Sr4Sc2O6Ni2P2 is a metal, with no bandgap.

Sr3SbN possesses a bandgap of around 1.15 eV.